CeNi₉Si₄ has a gap of 0 eV. It is a metal.

Cerium monosilicide (CeSi) has a gap of 0 eV. It is a metal.

CeCo₁₂B₆ is a metal (Eg = 0 eV).

How wide is the gap in Cd(InTe₂)₂? It's about 1.15 eV.

Cd0.9Be0.1Te is a semiconductor with a gap of 1.72 eV.

Consider Cd₄P₂Cl₃, which has a gap of 2.21 eV.